Q: What unit cell has been measured for K2MnSe2 (Ibam)?
A: a = 7.166 Å, b = 13.193 Å, c = 6.44 Å, 30.44 Å³ per atom.

Q: What unit cell has been measured for C9H9NO4 (Cc, 295 K)?
A: 10.17 Å³ per atom.